| Crystal | Bandgap (eV) |
|---|---|
| copper iron sulfide (CuFeS₂) | 0.53 |
| K0.8Fe1.6Se2 | 0.5 |
| Fe₂Mo₃O₈ | 1.0 |
| Al₂(FeSi)₃ | 0.18 |
| FeGa2.724Al0.276 | 0.42 |
| BaZr0.92Fe0.08O3 | 3.2 |